The gap is 0.1 eV for Hf0.3Ti0.7Se2, 0.38 eV for Gd4Ti(SeO)4, 3.37 eV for MgTi2(PO5)2, 3.1 eV for Bi12TiO20, 0 eV for Ti2Rh and 3.12 eV for Ti0.9532V0.0468O2.